{"formula": "RuSe2 (Pa-3, powder, 300 K): Average nearest-neighbour (Ru,Ir)-Se distance with 16% of the Ru in RuSe2 replaced by Ir (nominal 20%), down from 2.4742 A in undoped RuSe2", "source": "measured", "value [A]": 2.472}
{"formula": "ZrGe2 (Cmcm, film): Mean second-shell Zr-Zr distance (+/-0.02 A) in C49 Zr(Ge1-xSix)2 with all the Ge replaced by Si (x = 1, the ZrSi2 end member)", "source": "measured", "value [A]": 3.67}
{"formula": "K2SnCl6 (Fm-3m, powder, P21/n setting, 40 K): Lattice constant c of monoclinic K2SnCl6 at 40 K in the P21/n setting of P21/c (corresponds to cubic a)", "source": "measured", "value [A]": 9.9222}
{"formula": "Mg2SiO4 (Pnma): Octahedral Mg-O bond length in the spinel phase (ringwoodite, Fd-3m) of Mg2SiO4, recovered to ambient conditions", "source": "measured", "value [A]": 2.07}